composition	linear thermal expansion coefficient (experimental) [10⁻⁶/K]
Cd (P63/mmc, 293 K)	31.1
Li2TiO3 (Fm-3m, 300 to 1000 K)	21.7
UN (Fm-3m, polycrystal, 92.2% dense, 298 K)	6.745
AlSi2HO6 (P-1, powder, along c, 298 K)	12.5
HfC (Fm-3m, polycrystal, 85.3% dense, 298 to 2273 K)	7.66
BN (P63/mmc, in the basal plane, 300 K)	-2.75
BN (P63/mmc, powder, hexagonal layered (h-BN), in the basal plane, 295 to 1263 K)	-0.35
Ge (Fd-3m, 300 K)	5.75
Fe0.70Mn0.30 (Fm-3m, 273 K)	10.5
KClO4 (Pnma, along b, 298 K)	39
KZr2BiO6 (Pm-3m, 295 to 1273 K)	6.4
PtSn4 (Ccce, along b, 298 K)	24.14